BaZr0.9999Bi0.0001O3 is a wide-gap material with a band gap of around 4.9 eV.

How wide is the band gap in LaBi₂ClO₄? It's 2.79 eV.